Consider Na2ZnGe2S6, which has a band gap of about 3.25 eV. K2ZnS2 exhibits a band gap of around 3.9 eV. ZnPS3 is a wide-gap material. Its band gap is around 3.4 eV. Zn3Pb3TeP2O14 possesses a band gap of 4.9 eV. The accepted value for the band gap of zinc indium telluride (ZnIn2Te4) is around 1.4 eV. For Li2ZnSnS4, E_g = 2.87 eV. For MgZn2, the band gap is zero. The accepted value for the band gap of Zn0.9Ga0.1N0.1O0.9 is 2.82 eV. It takes 2.6 eV to lift an electron across the band gap of In2O3(ZnO)3. Ag2ZnSiS4 is characterized by a band gap of 3.28 eV.